TiGa3 is a metallic conductor, and has no band gap.

TiSe2 and LaTiO3 have band gaps of 0.08 and 0.2 eV, respectively.

What is the band gap of MgTi2(PO5)2? It is 3.37 eV.